Laboratory data

Dy5Pt2In4 (Pbam, polycrystal, 295 K) by measurement -> unit cell a = 18.055 Å, b = 7.989 Å, c = 3.627 Å
Mg0.951Fe0.062SiO3 (Pnma, 290 K) by measurement -> unit cell a = 4.932 Å